Some typical values of the forbidden gap are 3.7 eV for Cs₂Nb₄O₁₁, 3.0 eV for LiBi₄Nb₃O₁₄, 0 eV for NbRu₃ and 0 eV for Nb₃Rh.